CaTa4O11
Band gap: 4.4 eV

K3Ta3Si2O13
Band gap: 4.1 eV